Table 2. Energy gap of some solids
Material	Eg (eV)
BiCu	0
CCdTS (Cu2CdSnS4)	1.38
Cu6GeWSe8	1.59
Cu2ZnSn0.8Si0.2Se4	1.3
Cu2HgGeS4	1.6
Cu2GeS2.4Se0.6	1.57